FeOCl is a semiconductor whose bandgap is approximately 1.9 eV.

With a bandgap of approximately 2.7 eV, Sr2CaMoO6 is a semiconductor.

Bi4Br3IO4 is a semiconductor. Its bandgap is 2.02 eV.

What is the bandgap of PbBi2Nb2O9? It is approximately 2.88 eV.

Gd3Ga3Al2O12's bandgap is 5.96 eV.

The bandgap in Ba5Nb4O15 amounts to 3.8 eV.